KBa2Ta3O10 (Eg = 3.5 eV) is a wide-gap material. The band gap in CuTaO3 amounts to approximately 2.23 eV. SnTaS2 has a band gap of 0 eV. It is a metal. Ta has a band gap of 0 eV. It is a metal. The valence and conduction bands of (TaSe4)2I are separated by 0.26 eV. K3Ta3B2O12 exhibits a band gap of about 4.0 eV. TaIrGe exhibits a band gap of 1.64 eV. The band gap of Ga2SnTa5 is 0 eV, as it is metallic. For LiTaO3, the band gap is approximately 4.7 eV. CsTaGeS5 is characterized by a band gap of about 1.99 eV.